Energy gap
- Ba2As1.25Bi0.75Se5: 1.37 eV
- AgBi₃S₅: 0.6 eV